| Compound | $E_g$ (eV) |
|---|---|
| Cu2.10Zn1.02Ge0.77Si0.20Se4 | 1.41 |
| CuSm₃GeS₇ | 2.29 |
| CuGe₂P₃ | 0.9 |
| BaGa₂GeSe₆ | 2.22 |